The band gap is 2.94 eV for Ca₂PbO₄, 0 eV for CaHg₅, 1.55 eV for CaMnO₃, 0.9 eV for Ca₂Si, 1.9 eV for CaZn₂N₂, 6.0 eV for CaI₂, 10.86 eV for KCaF₃, 0 eV for CaPd₂Bi₂, 1.88 eV for Ca₅Sb₂(NH)₂ and 0 eV for Pb₃Ca.